Table 6. Bandgap of some solids
Material	$E_g$ (eV)
SmMo6Se8	0
Na6ZnSe4	3.0
SnSe0.8Te0.2	0.6
KH3(SeO3)2	4.88
LiH3(SeO3)2	4.9
Cd0.37Zn0.63Se	2.23
Li5AlSe4	3.65
InSbSe3	1.1
KCu4Se3	0
Tl0.8In0.8Sn0.2Se2	1.79